| Compound | Eg (eV) |
|---|---|
| Ge5La | 0 |
| LaVO4 | 3.5 |